Some typical values of the band gap are 2.46 eV for Mn₃As₂H₂₆S₈N₁₀, 0 eV for molybdenum monophosphide (MoP), 1.1 eV for molybdenum diselenide (MoSe₂), 0 eV for CaMo₆S₈, 0 eV for Mo₆S₆Br₂, 0 eV for ErMo₆Se₈, 0 eV for GaMo₃, 2.9 eV for InSbMoO₆, 1.7 eV for Ni₂Mo₃O₈ and 0 eV for Mo₆Te₈.